Reported measurements

| compound | value [1e-4 eV/MPa], lab-measured |
|---|---|
| SnS (Pnma): Pressure coefficient dE/dP of the lowest direct gap of SnS (light polarized along the authors' in-plane b axis), under hydrostatic pressure rather than biaxial strain; negative means compression narrows the gap | -1.3 |